Sr2FeGe2S6O is a semiconductor. Its band gap is approximately 2.24 eV.

The conduction band of strontium dichloride (SrCl2) lies 7.5 eV above its valence band.

The accepted value for the band gap of Sr2TaInO6 is 3.84 eV.

Sr0.95Ti0.95Cu0.05O3 is a wide-gap material. Its band gap is approximately 3.27 eV.